Reported measurements

Cd (P63/mmc, at 594.2 K) was studied experimentally, and its heat of fusion equals 6.19 kJ/mol. As measured, Ge (Fd-3m) is found to have a heat of fusion of 37.04 kJ/mol. LiYF4 (I41/a, by differential scanning calorimetry) was studied experimentally, and its heat of fusion equals 63.54 kJ/mol.